Reported measurements

- PtTe2 (P-3m1, powder, 298.15 K): formation enthalpy (experimental) -81 kJ/mol
- CaAlSiO4F (C2/c, 298.15 K): formation enthalpy (experimental) -2728 kJ/mol
- CoS0.89 (Fm-3m): formation enthalpy (experimental) -94.61 kJ/mol
- GeP (C2/m, give or take 0.016, relative to white phosphorus, at 298 K, from the dissociation pressure): formation enthalpy (experimental) -24.3 kJ/mol
- RbClO4 (Pnma, 298.15 K): formation enthalpy (experimental) -437.2 kJ/mol
- PdAu3 (Fm-3m, 298 K): formation enthalpy (experimental) -32 kJ/mol
- V2PbO6 (Pnma): formation enthalpy (experimental) -1842 kJ/mol
- I2O5 (P21/c): formation enthalpy (experimental) -158.1 kJ/mol
- RbI (Fm-3m, 298 K): formation enthalpy (experimental) -330.6 kJ/mol
- AlSb (F-43m): formation enthalpy (experimental) -50.4 kJ/mol
- Zr2Cu (I4/mmm): formation enthalpy (experimental) -32.85 kJ/mol
- AuF3 (P6122, 298 K): formation enthalpy (experimental) -360 kJ/mol
- KNH2 (P21/m, powder, 298.15 K): formation enthalpy (experimental) -128.9 kJ/mol
- Li2C2 (Immm, give or take 0.022, at 298 K, from the heat of hydrolysis): formation enthalpy (experimental) -59.4 kJ/mol
- Li3AsO4 (Pmn21, 298 K): formation enthalpy (experimental) -1702 kJ/mol
- Ni3S2 (R32, 298 K): formation enthalpy (experimental) -200 kJ/mol
- NaMgF3 (Pnma, 298 K): formation enthalpy (experimental) -1716 kJ/mol
- ThCo5 (P6/mmm, give or take 0.024, by direct synthesis calorimetry): formation enthalpy (experimental) -102 kJ/mol
- RbPO3 (P21/c, 298.15 K): formation enthalpy (experimental) -1237 kJ/mol
- Cu3SbSe4 (I-42m, at 298 K, by electromotive force measurements): formation enthalpy (experimental) -178 kJ/mol
- Li3N (P6/mmm, powder): formation enthalpy (experimental) -166.1 kJ/mol
- LiAl (Fd-3m): formation enthalpy (experimental) -48.6 kJ/mol
- NiSe2 (Pa-3, give or take 0.044, at 298 K): formation enthalpy (experimental) -109 kJ/mol
- Na2C2O4 (P21/c, powder, 298.15 K): formation enthalpy (experimental) -1323 kJ/mol
- TiS2 (P-3m1, powder): formation enthalpy (experimental) -426.9 kJ/mol
- SnCl2 (Pnma, 298 K): formation enthalpy (experimental) -325.1 kJ/mol
- CsBr3 (Pnma, 298.15 K): formation enthalpy (experimental) -432.6 kJ/mol
- Co2TiGe (Fm-3m, powder, 298 K): formation enthalpy (experimental) -237.2 kJ/mol
- SrI2 (Pbca): formation enthalpy (experimental) -562 kJ/mol
- C5H4O3 (P-1, 298.15 K): formation enthalpy (experimental) -498.6 kJ/mol
- Ba2YCu3O7 (Pmmm): formation enthalpy (experimental) -2660 kJ/mol
- NaCNO (R3m, 298.15 K): formation enthalpy (experimental) -405 kJ/mol